PtS has a 0.64 eV bandgap.

Pt₃In₂ has no bandgap: it is a metal.

The bandgap of NdPt₃Si is 0 eV, as it is metallic.

SmPt₂Si₂ has no bandgap: it is a metal.

CePt₃Si has a bandgap of 0 eV. It is a metal.

CePt₅ has a bandgap of 0 eV. It is a metal.

Pt is a metal (E_g = 0 eV).

Pt₃Y₇ has no bandgap: it is a metal.

PtTe is a metal (E_g = 0 eV).

For Pr0.5Sr0.5MnO3, the bandgap is approximately 0.3 eV.